Table 9. Gap of some solids
Material	E_g (eV)
LaRhSi2	0
Rh2S3	0.8
Rh2O3 (I)	1.4
GdRh3C	0
GeRh	0
RhTa	0
RhAs2	1.15
Ti2Rh	0
Ta3Rh	0
Sr3B6Rh8	0